It takes 3.44 eV to lift an electron across the bandgap of InPS4. Consider LiLa3GeS7, which has a bandgap of about 3.02 eV. Ag3AsS3 is a semiconductor whose bandgap is about 2.0 eV. For Tl2S5, the bandgap is 1.5 eV. AgBi(PS3)2 possesses a bandgap of 1.7 eV. The bandgap of Hf3SeS5 is around 1.73 eV.